Values from experiment

| compound | value [A^3], experimental |
|---|---|
| BaMg(CO3)2 (R-3m): Unit-cell volume (four formula units) of the high-pressure C2/c phase of norsethite, measured at 3.00 GPa and not at zero pressure, with a = 8.6522 Å, b = 4.9774 Å, c = 11.1542 Å and beta = 104.928° | 464.2 |
| TiO2 (C2/m, nanostructure): Volume of the conventional monoclinic cell (8 formula units) of TiO2(B) with 6% of Ti replaced by Zr, up from 279.394 A^3 in the undoped sample | 281.09 |
| TaC (Fm-3m, powder, 1073 K): Volume of the cubic unit cell when heated to 1073 K under 29.4 GPa (± 0.12 A^3). It is larger than the 82.02 A^3 measured at 296 K under nearly the same pressure, 29.5 GPa | 82.65 |
| CuSeO3 (Pnma): Volume of the 20-atom unit cell of perovskite Se1-xTexCuO3 with no Te (x = 0); it rises to 245 A^3 with all Se replaced by Te | 231 |